Bandgap
- Si0.068Ge0.916Sn0.016: 0.71 eV
- Sr3GeOS4: 4.1 eV
- germanium disulfide: 3.4 eV
- Li2Ga2GeS6: 3.51 eV
- Na2GeSe3: 2.6 eV
- germanium monotelluride (GeTe): 0.7 eV
- RuSi0.5Ge0.5: 0.2 eV
- magnesium germanide: 0.54 eV
- GeRh: 0 eV
- zinc germanium dinitride: 3.3 eV